By experiment, one obtains for LaVO4 (P21/c, relative to liquid VOCl₃, for V) an NMR chemical shift of -605 ppm.

Measurements on AgBr (Fm-3m, relative to solid KBr, for Br) yield an NMR chemical shift of 169.3 ppm.